Values from experiment

InP (F-43m, 77 K): Slope dEg/dy of the band gap of InAs(1-y)P(y) at the InAs end at 77 K, the linear term B of the fit Eg = 0.421 + By + 0.281y^2 eV, with y the P fraction, measured for y from 0 to 0.735. Positive means the gap widens with P and so narrows as As replaces P | experimental | value 0.714 eV per unit P fraction